What is the bandgap of KC8? It has none, as it is a metal. The bandgap in KCdCO3F amounts to about 5.11 eV. KInSnS4 is characterized by a bandgap of around 2.3 eV. Going from KSnAsS5 to KNb3O8, the bandgap rises from 2.11 eV to 3.7 eV. For K2Cd3Te4, E_g = 2.26 eV.